The band gap of Nb3Sb is 0 eV, as it is metallic.

Na2CuSbS3 and Sr2Sb2O7 have band gaps of 1.8 and 4.0 eV, respectively.

How wide is the band gap in SbTeI? It's 1.28 eV.